Al0.25Ga0.25In0.5P is characterized by an energy gap of 2.25 eV. With an energy gap of around 1.7 eV, Ga2.25As0.75Se2.25 is a semiconductor. The energy gap of Li0.1Zn0.9Ge1.1Ga0.9N3 is about 3.1 eV. HgGa2S4 has a wider energy gap (2.84 eV) than GaP (2.26 eV). BaGa2SnSe6 is a semiconductor with an energy gap of 1.95 eV. The energy gap in GaP0.2As0.8 amounts to around 1.65 eV. With an energy gap of approximately 1.9 eV, Ga1.04In0.96P2 is a semiconductor. Cu0.88Ga0.815Ge0.17S2 is a semiconductor whose energy gap is 2.15 eV. The energy gap of ZrNi2Ga is 0 eV, as it is metallic.